CdGaInS4 is a semiconductor whose forbidden gap is 2.58 eV.

GaNb4S8 is a narrow-gap material. Its forbidden gap is around 0.13 eV.

For Gd3Ga3Al2O12, the forbidden gap is about 5.96 eV.

How wide is the forbidden gap in BaGa2SiS6? It's 3.75 eV.

The forbidden gap in Ga4SnSe7 amounts to around 2.55 eV.

Ga3Zr is a metallic conductor, and has no forbidden gap.